The accepted value for the band gap of diboron trisulfide is 3.7 eV.

The band gap of chromium diboride (CrB₂) is 0 eV, as it is metallic.

LuNiBC is metallic, so its band gap is 0 eV.

YCo₃B₂ is a metal (E_g = 0 eV).

Boron subphosphide is a wide-gap material with a band gap of about 3.3 eV.

B₄Ir₄Tm has no band gap: it is a metal.

Cr₃B₂ is a metal (E_g = 0 eV).

Uranium tetraboride (UB₄) is a metallic conductor, and has no band gap.

The band gap in BaZnBO₃F amounts to 5.56 eV.

It takes around 5.3 eV to lift an electron across the band gap of indium orthoborate (InBO₃).